By experiment, one obtains for TbNi2P2 (I4/mmm) a unit cell of a = 3.869 Å, c = 9.361 Å.
Measurements on FeCl3 (P-3) yield a unit cell of a = 6.063 Å, c = 69.7 Å, 23.11 Å³ per atom.
Measurements on C6H7O2N3 (P212121, 293 K) yield a unit cell of a = 3.759 Å, b = 10.307 Å, c = 17.29 Å, 9.30 Å³ per atom.
By experiment, one obtains for Mn0.47Zn0.53SiN2 (Pna21, wurtzite-type superstructure, orthorhombic, 293 K) a unit cell of a = 5.261 Å, b = 6.357 Å, c = 5.043 Å.
By experiment, one obtains for CdGeAs2 (I-42d, tetragonal chalcopyrite) a unit cell of a = 5.945 Å, c = 11.215 Å.
Measurements on C11H10O3 (P21, 173 K) yield a unit cell of 10.04 Å³ per atom.
By experiment, one obtains for RbCdAuS2 (Pcca) a unit cell of a = 13.93 Å, b = 5.757 Å, c = 6.742 Å, 27.03 Å³ per atom.
Measurements on Sr2GeN2 (Cmce, 173 K) yield a unit cell of a = 5.441 Å, b = 11.377 Å, c = 12.229 Å.